As3W2 is metallic, so its band gap is 0 eV. The conduction band of AsI3(S8)3 lies 2.31 eV above its valence band. NdCoAsO is a metallic conductor, and has no band gap. It takes around 0.56 eV to lift an electron across the band gap of InAs0.81P0.19.